Pb₄(BO₃)₂SO₄ and gallium orthophosphate (GaPO₄) have forbidden gaps of 3.65 and 7.1 eV, respectively. GeFe₂O₄ has a wider forbidden gap (2.3 eV) than V₅O₉ (0.2 eV). For Bi₂O₂(OH)(NO₃), $E_g$ = 3.24 eV. C₂₄H₆₆N₆O₃Bi₃I₁₇ has a 1.59 eV forbidden gap.